Table 9. Band gap of some solids
Material	$E_g$ (eV)
Si	1.12
NiSi	0